YZn is a metallic conductor, and has no band gap.

For Cu2ZnSnS0.92Se3.08, the band gap is 1.19 eV.

$E_g$(BaZnBO3F) = 5.56 eV.

It takes 2.9 eV to lift an electron across the band gap of Zn2In2O5.